Band gap
- hafnium(IV) nitride (Hf3N4): 1.8 eV
- Zn0.51Ga0.49N0.49O0.51: 2.65 eV
- ThNiAsN: 0 eV
- C24H66N6O3Bi3I17: 1.59 eV